LaS1.86Se0.14
Forbidden gap: 2.5 eV

SnZrSe3
Forbidden gap: 1.07 eV

Na4SnSe4
Forbidden gap: 2.17 eV

Ga0.8In1.2Se3
Forbidden gap: 2.19 eV

Sb2Se3
Forbidden gap: 1.2 eV

CdSe
Forbidden gap: 1.74 eV

Cu3SbSe4
Forbidden gap: 0.31 eV

NiPSe3
Forbidden gap: 1.2 eV

AgCrSe2
Forbidden gap: 0.5 eV

YCuOSe
Forbidden gap: 2.58 eV